Rb6(PS5)(P2S10) is characterized by a band gap of approximately 2.3 eV. Another example is NaGe3P3, with a band gap of approximately 2.06 eV.